What is the bandgap of Hf3Ge? It has none, as it is a metal.

For CsHf0.5W1.5O6, $E_g$ = 3.5 eV.

HfV2 is a metal, with no bandgap.

HfOs2 is metallic, so its bandgap is 0 eV.

RbHfCuSe3 ($E_g$ = 1.2 eV) is a semiconductor.

For HfNi2Al, the bandgap is zero.